With a band gap of 1.67 eV, KSbS2 is a semiconductor.

The conduction band of KHfCuS3 lies 1.7 eV above its valence band.

KHg has a band gap of 0 eV. It is a metal.

KAgPSe3 has a 2.39 eV band gap.

KAg3Se2 has a wider band gap (1.0 eV) than KHgSb (0.2 eV).